When MnFeP (Pnma, for Mn) is measured, the ordered moment is 2.6 μB.

Researchers measured Cr0.858Fe0.142 (Im-3m, for Cr, 4.2 K) and found that its ordered moment is 0.21 μB.

When CrSbS3 (Pnma, powder, for Cr) is measured, the ordered moment is 2.37 μB.

When TmCu2Ge2 (I4/mmm, powder, for Tm, 0.47 K) is measured, the ordered moment is 5 μB.

Researchers measured CoPt3 (Pm-3m, for Pt) and found that its ordered moment is 0.26 μB.

Researchers measured FePd3 (Pm-3m, a preliminary value, reduced to 0 K, by neutron diffraction, on an ordered as-cast sample, for Fe) and found that its ordered moment is 3 μB.

When Zn(CrSe2)2 (Fd-3m, powder, for Cr, 1.5 K) is measured, the ordered moment is 3.04 μB.

When Fe2SiO4 (Pnma, for Fe) is measured, the ordered moment is 4.41 μB.

Researchers measured UAs (Fm-3m, for U) and found that its ordered moment is 2.2 μB.

When Mn2.85Ga1.15 (I4/mmm, for Mn) is measured, the ordered moment is 1.6 μB.

When CaV2O4 (P21/c, monoclinic distorted CaFe2O4-type, for V, 6 K) is measured, the ordered moment is 0.97 μB.

Researchers measured YCo12B6 (R-3m, for Co) and found that its ordered moment is 0.44 μB.

Researchers measured LiNi0.5Mn1.5O4 (P4332, powder, cation-ordered cubic spinel, for Ni, 5 K) and found that its ordered moment is 1.6 μB.

Researchers measured Nd2Ru2O7 (Fd-3m, powder, pyrochlore, for Ru) and found that its ordered moment is 1.18 μB.

When NdGa3Cu (I4mm, for Nd, 0.3 K) is measured, the ordered moment is 2.13 μB.

Researchers measured Mn3O6Re (P21/c, the largest, on the perovskite's A sites, at 10 K, by neutron diffraction, on a powder, for Mn) and found that its ordered moment is 4.5 μB.